The band gap in La3Sb4Au3 amounts to approximately 0.15 eV. Gold dialuminide (AuAl2) is a metallic conductor, and has no band gap.